| Crystal | Band gap (eV) |
|---|---|
| B₂Ir₃La | 0 |
| La₂Rh₃Si₅ | 0 |
| La₄InSbS₉ | 2.07 |
| La₇Pd₃ | 0 |
| LaBe₁₃ | 0 |
| La₆Ni₆P₁₇ | 0 |
| Pb0.67La0.22TiO3 | 3.26 |
| LaTa₃O₉ | 3.87 |
| LaTmS₃ | 1.6 |
| LaPd₂Si₂ | 0 |